SnSe0.8Te0.2
Energy gap: 0.6 eV

CdSe0.4Te0.6
Energy gap: 1.4 eV

ZrGeTe₄
Energy gap: 0.5 eV

Bi2Te1.5S1.5
Energy gap: 0.2 eV

Cd₃In₂Te₆
Energy gap: 1.16 eV

Ca₂CdTeO₆
Energy gap: 3.9 eV